{"formula": "La3Ni2B2N2.92 (I4/mmm, 295 K)", "source": "lab-measured", "resistivity [μΩ cm]": 60}